The band gap in diterbium trioxide amounts to 3.8 eV. The band gap in LiLaMgWO6 amounts to approximately 3.7 eV. What is the band gap of Li2TiTeO6? It is approximately 3.67 eV. Dysprosium chromite is known to have a band gap of 3.28 eV.